{"formula": "SrTiO3 (Pm-3m, powder): Curie-Weiss temperature with 3% of Ti replaced by Mn (negative means antiferromagnetic Mn-Mn coupling); the sample stays paramagnetic, with no order or spin freezing down to 1.6 K", "source": "measured", "value [K]": -15}
{"formula": "NbSe2 (P63/mmc): Superconducting transition temperature of 2H-NbSe1.4S0.6 (30% of Se replaced by S, about 150 ppm Fe), down from 7.2 K without S", "source": "measured", "value [K]": 4.6}
{"formula": "TaSe2 (P63/mmc, 3-layer polytype): Superconducting transition temperature of TaSe2 after the change from 2H to 3R stacking, at ambient pressure (absolute value; onset 2.93 K, zero resistance 2.65 K)", "source": "measured", "value [K]": 2.8}
{"formula": "Ba3Cr2O8 (R-3m): Cooperative Jahn-Teller (orbital ordering, R-3m to C2/c) transition temperature of unsubstituted Ba3Cr2O8, the x = 0 reference of the Ba3-xSrxCr2O8 series; the transition vanishes at intermediate Sr contents and reaches 285 K in Sr3Cr2O8", "source": "measured", "value [K]": 70}
{"formula": "Mn2Sn (P63/mmc, polycrystal): Curie temperature (ferro- or ferrimagnetic to paramagnetic) of Ni2In-type Mn2Sn, melt-spun ribbon annealed at 550 degC", "source": "measured", "value [K]": 264}
{"formula": "LaCrO3 (Pnma, powder): Néel temperature (canted G-type antiferromagnetic order of Cr) of LaCrO3-xNx with x = 0.28 N in place of O, down from 293 K at x = 0", "source": "measured", "value [K]": 281}
{"formula": "MnP (Pnma, film, 100 nm): Curie temperature (paramagnetic to ferromagnetic order) of a polycrystalline MnP film about 100 nm thick, made of close-packed nanorods on Si(100); approximate, against about 290 K for bulk MnP", "source": "measured", "value [K]": 300}
{"formula": "Ru (P63/mmc): Temperature below which magnetic order sets in, in hcp Ru with 60 at.% of the Ru replaced by Fe (70 ± 10 K; inferred from hyperfine broadening of the Mössbauer line, kind of order not stated in the abstract)", "source": "measured", "value [K]": 70}